Eu(CdSb)2's band gap is around 0.52 eV.

Cd2P3I is a semiconductor whose band gap is approximately 1.74 eV.

E_g(CdSiAs2) = 1.55 eV.

Cd0.56Mg0.44Se exhibits a band gap of 2.7 eV.